Th3Al2
Band gap: 0 eV

ZrNi2Al
Band gap: 0 eV

LiAlSe2
Band gap: 3.6 eV

Os4Al13
Band gap: 0 eV

BaAl2B2O7
Band gap: 6.19 eV

SrAl12O19
Band gap: 7.6 eV

URu2Al10
Band gap: 0 eV

Ca2Al3Si4
Band gap: 0 eV

ZnAl2S4
Band gap: 3.42 eV

ScAlAu2
Band gap: 0 eV